| Crystal | E_g (eV) |
|---|---|
| LaBi2ClO4 | 2.79 |
| CaFeOS | 1.43 |